| Material | Forbidden gap (eV) |
|---|---|
| W2Zr | 0 |
| K3WO3F3 | 4.3 |
| strontium nickel tungstate (Sr2NiWO6) | 3.17 |
| NaFe(WO4)2 | 2.3 |
| CsZr0.5W1.5O6 | 3.5 |
| BaSrZnWO6 | 3.5 |